The forbidden gap in TaON (P21/c) amounts to 2.4 eV. TaAl is a metallic conductor, and has no forbidden gap. TaO2F possesses a forbidden gap of 4.1 eV. What is the forbidden gap of BTa2? It has none, as it is a metal. The valence and conduction bands of Na2Ta4O11 are separated by approximately 4.3 eV. What is the forbidden gap of TaV2? It has none, as it is a metal.